- TePb (Fm-3m): Solubility limit of Ag replacing Pb in rock-salt PbTe, as the largest fraction x in the Pb1-xAgxTe solid solution (temperature not stated): value (measured) 0.007 x in Pb1-xAgxTe